Some typical values of the bandgap are 3.71 eV for Sr2NiTeO6, 0 eV for V3Ni, 0 eV for Cu0.9Ni0.1, 0 eV for Sc6NiTe2, 0 eV for NiTa3S6, 0 eV for BaNi2As2, 1.68 eV for Y2NiMnO6, 0 eV for CeAl3Ni2, 4.7 eV for NiCl2 and 2.0 eV for Ni(CN)2.